Hg0.85Mn0.15Se has a 0.41 eV band gap.

Mn2P is a metal ($E_g$ = 0 eV).

For BaMnSnS4, the band gap is 1.9 eV.

For Mn5Ge3, the band gap is zero.